Bi4O7 has a bandgap of about 1.82 eV. BaLa2Ti3O10 has a bandgap of 3.33 eV. For La3TaO7, the bandgap is approximately 4.6 eV. Take the bandgap of Cu3O4V to be 1.17 eV.